| Compound | Gap (eV) |
|---|---|
| Ag3PS4 | 2.43 |
| S | 2.6 |